Experimental results

Researchers measured UN2 (Fm-3m) and found that its unit cell is a = 5.299 Å, 12.40 Å³ per atom.
When VO2 (P21/c, monoclinic M1, 300 K) is measured, the unit cell is a = 5.75 Å.
Researchers measured ErFe2B2 (I4/mmm) and found that its unit cell is a = 3.515 Å, c = 9.387 Å, 11.60 Å³ per atom.
Researchers measured CuH9C3NCl2O2 (P21/c, 273 K) and found that its unit cell is 11.07 Å³ per atom.
Researchers measured BaMg0.5Zn0.5SiO4 (P63) and found that its unit cell is a = 9.107 Å, c = 8.733 Å.
Researchers measured Li2ZnGeO4 (Pc) and found that its unit cell is b = 5.45 Å.
Researchers measured LaFeSiH (P4/nmm, powder, tetragonal, 300 K) and found that its unit cell is a = 4.026 Å, c = 8.023 Å.
Researchers measured DyAgSn2 (Pm-3m) and found that its unit cell is a = 4.531 Å.
When MnAlP2H15O15 (P-1) is measured, the unit cell is 8.69 Å³ per atom.
When Ti3Au0.5Pt0.5 (Pm-3n) is measured, the unit cell is a = 5.062 Å.
When SrSO4 (Pnma) is measured, the unit cell is a = 8.377 Å, b = 5.35 Å, c = 6.873 Å, 12.83 Å³ per atom.
Researchers measured CsLiZnS2 (I4/mmm) and found that its unit cell is a = 4.078 Å, c = 13.939 Å.
When LiInMo2O8 (C2/c) is measured, the unit cell is 11.33 Å³ per atom.
Researchers measured AlH6BrO4 (C2/c, 296 K) and found that its unit cell is 10.96 Å³ per atom.
Researchers measured Ce2O3 (P-3m1, powder, trigonal A-type sesquioxide, 300 K) and found that its unit cell is a = 3.892 Å, c = 6.059 Å.
Researchers measured U3Ni3Sn4 (I-43d) and found that its unit cell is a = 9.351 Å, 20.44 Å³ per atom.
When Nd2Mo4O15 (P-1, 293 K) is measured, the unit cell is 15.33 Å³ per atom.
Researchers measured Co2SiO4 (Pnma) and found that its unit cell is a = 10.3 Å.
When CsFe2S3 (Cmcm) is measured, the unit cell is a = 9.519 Å, b = 11.583 Å, c = 5.482 Å, 25.18 Å³ per atom.
Researchers measured GdAg2Si2 (I4/mmm) and found that its unit cell is a = 4.151 Å, c = 10.709 Å.
Researchers measured NaPb3 (Pm-3m) and found that its unit cell is a = 4.884 Å, 29.13 Å³ per atom.
Researchers measured Mn(BiSe2)2 (C2/m, 4.2 K) and found that its unit cell is a = 13.357 Å, b = 4.073 Å, c = 15.301 Å.
Researchers measured C6H9PO5N2 (Cc, 293 K) and found that its unit cell is 9.93 Å³ per atom.
Researchers measured BaMnTe0.86S1.14 (Cmcm, 293 K) and found that its unit cell is a = 4.495 Å, b = 14.537 Å, c = 7.141 Å.
When Cs2CO3 (P21/c) is measured, the unit cell is 21.21 Å³ per atom.
When Ce2CoIn8 (P4/mmm, polycrystal, 295 K) is measured, the unit cell is c = 12.25 Å.
Researchers measured VSe2 (P-3m1) and found that its unit cell is c = 6.13 Å.
When LaAlH6 (R-3m, powder) is measured, the unit cell is a = 6.527 Å, c = 6.321 Å.
When AsS (P21/c, 293 K) is measured, the unit cell is 24.89 Å³ per atom.
Researchers measured CaO (Fm-3m, 298 K) and found that its unit cell is a = 4.813 Å, 13.94 Å³ per atom.
Researchers measured Na3GdB2O6 (P21/c, 293 K) and found that its unit cell is 12.04 Å³ per atom.
Researchers measured ScRhGa (P63/mcm) and found that its unit cell is a = 9.116 Å.